Reported measurements

Experiment gives MgO2 (Pa-3, nanostructure) a unit cell of a = 4.839 Å. Experiments find that SiO2 (P3221, 298 K) has a unit cell of a = 4.916 Å, c = 5.408 Å, 12.58 Å³ per atom. Experiment gives LiCrGe2O6 (P21/c, 295 K) a unit cell of 10.79 Å³ per atom. Experiments find that NdTaO4 (C2/c) has a unit cell of 13.12 Å³ per atom.